Laboratory data

As measured, MgSiN2 (Pna21, powder, 10 K) is found to have a unit cell of a = 5.271 Å, b = 6.469 Å, c = 4.984 Å. NbRuB (Pmma) was studied experimentally, and its unit cell equals a = 10.87 Å, b = 3.173 Å, c = 6.35 Å. C11H6Cl2FN (P-1, 296 K) was studied experimentally, and its unit cell equals 12.08 Å³ per atom. C4H7O2N3 (P21/c, 97 K) was studied experimentally, and its unit cell equals 8.77 Å³ per atom. As measured, GdCuAs2 (P4/nmm, powder) is found to have a unit cell of c = 9.939 Å. Zn2TeMoO7 (P21, 293 K) was studied experimentally, and its unit cell equals 14.14 Å³ per atom. As measured, Ce2Zn2Ni5 (R-3m, 293 K) is found to have a unit cell of a = 4.945 Å, c = 36.78 Å, 14.42 Å³ per atom. As measured, UGePt (Imm2) is found to have a unit cell of a = 4.32 Å, b = 7.17 Å, c = 7.5 Å, 19.36 Å³ per atom. As measured, AmH2 (Fm-3m) is found to have a unit cell of a = 5.348 Å. As measured, GaCoH24C6N6F6 (P6322, 293 K) is found to have a unit cell of a = 8.959 Å, c = 9.545 Å, 7.54 Å³ per atom. Mn3Pd5 (Cmmm) was studied experimentally, and its unit cell equals a = 7.279 Å. C2H9O8N11 (C2/c, 293 K) was studied experimentally, and its unit cell equals 9.46 Å³ per atom. VPO5 (P4/n) was studied experimentally, and its unit cell equals a = 6.02 Å, c = 4.42 Å. As measured, Cu2.10Zn1.02Ge0.77Si0.20Se4 (I-4) is found to have a unit cell of a = 5.599 Å, c = 11.017 Å. AlPH4O6 (Pbca) was studied experimentally, and its unit cell equals a = 8.561 Å, b = 9.63 Å, c = 9.822 Å, 8.43 Å³ per atom. AlPO4 (P3121, powder, 298 K) was studied experimentally, and its unit cell equals a = 4.945 Å, c = 10.954 Å. As measured, Ga1.98Cr0.02O3 (R-3c) is found to have a unit cell of a = 4.982 Å, c = 13.436 Å. As measured, TiSi2 (Fddd) is found to have a unit cell of a = 4.8 Å, b = 8.268 Å, c = 8.552 Å, 14.14 Å³ per atom. Dy2S3 (Pnma) was studied experimentally, and its unit cell equals a = 10.624 Å, b = 3.866 Å, c = 10.444 Å. PdCd (P4/mmm, powder, 296 K) was studied experimentally, and its unit cell equals a = 3.032 Å, c = 3.623 Å. As measured, EuCd2As2 (P-3m1, powder, trigonal hP5, 100 K) is found to have a unit cell of a = 4.432 Å, c = 7.304 Å. As measured, Mg4Ta2O9 (P-3c1) is found to have a unit cell of a = 5.163 Å, c = 14.035 Å. C6H8O5Cl4 (P-1, 115 K) was studied experimentally, and its unit cell equals 11.63 Å³ per atom. As measured, Pd3Pb2Se2 (R-3m) is found to have a unit cell of a = 5.893 Å, c = 14.621 Å. EuDyCuSe3 (Pnma, powder) was studied experimentally, and its unit cell equals a = 10.563 Å, b = 4.077 Å, c = 13.392 Å. SmB7IO15 (P21/c, 100 K) was studied experimentally, and its unit cell equals 14.09 Å³ per atom. NdTiNO2 (Pnma) was studied experimentally, and its unit cell equals a = 5.55 Å, b = 7.799 Å, c = 5.524 Å. Ta3Sn (Pm-3n) was studied experimentally, and its unit cell equals a = 5.276 Å, 18.36 Å³ per atom. As measured, NaHoGeO4 (Pnma) is found to have a unit cell of a = 11.418 Å, b = 6.447 Å, c = 5.27 Å, 13.85 Å³ per atom. As measured, Nb2SC (P63/mmc, powder, 293 K) is found to have a unit cell of a = 3.299 Å. RbLuSe2 (R-3m, 153 K) was studied experimentally, and its unit cell equals a = 4.129 Å, c = 23.614 Å. Ag2Mo2O7 (P-1) was studied experimentally, and its unit cell equals 13.37 Å³ per atom.